| formula | value [muB], experimental |
|---|---|
| Mn3Pt (Pm-3m, powder, 77 K): Ordered moment per atom (±0.4 muB), averaged over Mn and Fe, at 77 K in triangular antiferromagnetic Mn2.36Fe0.60Pt1.04 (Fe on about 20% of the Mn sites), against 3.0±0.3 muB per Mn in undoped Mn3Pt | 2.6 |
| Co (Fm-3m, powder): Moment induced per Pt atom (positive is parallel to Co) in a powder of L1_0-ordered CoPt, the stack of one Co plane and one Pt plane alternating along [001] (n = 1) | 0.25 |
| CoPt (P4/mmm): Ordered moment induced on each Pt atom in ferromagnetic L1_0 CoPt (positive = parallel to the Co moments); the higher of two quoted experimental values | 0.3 |
| Sm2MnNiO6 (P21/c, film, 5 K): Saturation moment per Sm2NiMnO6 formula unit at 5 K of a nearly random film with 47% Ni/Mn antisite disorder (Ni and Mn swapped; share of Ni-Ni neighbours by EXAFS, 50% being random); down from 4.96 muB at 5% | 0.34 |
| CoPt (P4/mmm, powder): Ordered moment on each Co atom in ferromagnetic L1_0 CoPt (Co spins parallel), from a powder sample | 1.7 |
| YMnO3 (Pnma, powder, 1.7 K): Root-mean-square ordered moment per Mn atom (amplitude divided by the square root of 2) in the incommensurate sinusoidal antiferromagnetic state at 1.7 K | 2.75 |
| Sb2Te3 (R-3m, 2 K): Saturation moment per Cr atom at 2 K in ferromagnetic Sb1.905Cr0.095Te3 | 2.98 |
| Ta2NiO6 (P42/mnm, powder, 2 K): Ordered moment per Ni atom in the antiferromagnetic ground state of NiTa2O6, propagation vector (1/4, -1/4, 1/2), at 2 K | 1.93 |
| Fe (Im-3m): Local magnetic moment on a dilute substitutional Mo atom in bcc iron, of limited accuracy (negative means antiparallel to the Fe moments) | -0.7 |
| InSb (F-43m, film, 10 K): Saturation magnetic moment per Fe atom at 10 K in InSb with 11% of the In replaced by Fe | 3.22 |
| CoSn (P6/mmm, 1.7 K): Ordered moment per transition-metal site (average over Fe and Co), along c in the A-type antiferromagnetic state, when 55% of the Co in CoSn is replaced by Fe; pure CoSn is a Pauli paramagnet | 0.59 |
| SrCu2O3 (Cmmm): Average ordered antiferromagnetic moment per Cu atom (a-axis component, the dominant one) on Cu sites midway between Zn atoms, induced by replacing 2% of Cu with Zn; undoped SrCu2O3 is a non-magnetic spin singlet | 0.049 |
| MnSi (P213, 4.2 K): Saturated moment per Mn atom at 4.2 K under a hydrostatic pressure of 8.7 kbar (0.389 muB at ambient pressure) | 0.348 |
| Fe3Se4 (C2/m, powder, 4.2 K): Magnitude of the ordered moment per Fe atom in the vacancy-containing Fe planes (nominal Fe2+ site, one per formula unit) of ferrimagnetic Fe3Se4 at 4.2 K; it is antiparallel to the moments in the filled Fe planes | 2.89 |
| Al(FeB)2 (Cmmm, powder, 8 K): Ordered ferromagnetic moment along a per Fe/Mn site at base temperature, with Mn on 9.6% of the Fe sites; 1.30 muB without Mn | 1.25 |
| YVO3 (Pnma, 85 K): Component along b (Pbnm axes, C-type antiferromagnetic) of the ordered V moment in the monoclinic P21/c (P21/b) phase at 85 K; the other components are 0.49 muB along a and 0.30 muB along c, against a total of 1.72 muB in the Pnma phase at 10 K | 0.89 |
| Sb2Te3 (R-3m, 2 K): Saturation moment per Cr atom at 2 K in ferromagnetic Sb1.953Cr0.047Te3 | 3.1 |
| Al(FeB)2 (Cmmm, powder, 2 K): Saturation moment at 2 K per transition-metal atom (Fe/Mn average) with Mn on 30% of the Fe sites; 1.19 muB without Mn | 0.7 |
| FeCo2Si (Fm-3m): Size of the local moment of an Fe atom on a Co (8c) site in Co2FeSi with 20% of the Co replaced by Fe, estimated from its room-temperature Mössbauer hyperfine field at 12.5 T per Bohr magneton (Fe on its own site has 2.66 in the same sample) | 1.57 |
| Fe3Si (Fm-3m): Ordered moment of one Fe atom on the A,C sites (8c, four Fe and four Si nearest neighbours) in ferromagnetic Fe3Si, parallel to the net magnetization | 1.4 |
| MnCo2Ge (Fm-3m, polycrystal, 110 K): Spin moment of a Ti atom in Co2MnGe with Ti in place of 60% of the Mn, at 110 K (negative means antiparallel to the Co and Mn moments; uncertainty 0.05 muB) | -0.04 |
| MnAsRh (P-62m, 6 K): Total ordered moment per Mn atom at 6 K in the non-collinear antiferromagnetic ground state (AF I: ferromagnetic (001) Mn planes, period 4c) | 3.55 |
| Sr2CoClO3 (P4/nmm, powder, 3 K): Ordered moment per Co atom at 3 K in the collinear antiferromagnetic state, k = (1/2, 1/2, 0), with neighbouring Co spins antiparallel within each CoO2 plane and lying in that plane (high-spin Co3+) | 2.82 |
| Mn5Si3 (P63/mcm, powder, 20 K): Magnitude of the ordered moment at 20 K on the second of two magnetically distinct 4d chain sites (site average, about 76% Fe and 23% Mn) in antiferromagnetic Mn3Fe2Si3, with 40% of Mn replaced by Fe | 0.83 |